Another example is cadmium telluromolybdate, with a band gap of 3.59 eV.

Consider barium molybdate, which has a band gap of 4.43 eV.

Sodium molybdate (Na₂MoO₄) (Eg = 4.57 eV) is a wide-gap material.

ScMo₆S₈ is metallic, so its band gap is 0 eV.